Rb2Ag2GeSe4 exhibits a band gap of around 1.83 eV. For Pb0.97Sn0.03Se, Eg = 0.24 eV. What is the band gap of LaS0.108Se0.892F? It is 2.23 eV. It takes approximately 0.3 eV to lift an electron across the band gap of PbSe0.5Te0.5. Eg(ZnCr2Se4) = 1.28 eV. The accepted value for the band gap of GaSe0.7Te0.3 is 1.79 eV.